For (TaSe₄)₂I, the forbidden gap is about 0.26 eV. Ta has a forbidden gap of 0 eV. It is a metal. LaTaON₂'s forbidden gap is around 2.0 eV. For Ta₃Au, the forbidden gap is zero. The valence and conduction bands of YTaO₄ are separated by 5.1 eV. TaPdTe₅ has a forbidden gap of 0 eV. It is a metal. CrTaO₄ is characterized by a forbidden gap of about 2.82 eV. Take the forbidden gap of CsTaN₂ to be 2.2 eV. The accepted value for the forbidden gap of Ba₃Ta₂Se₉ is about 1.6 eV. Ta₂NiS₅ (Eg = 0.27 eV) is a narrow-gap material.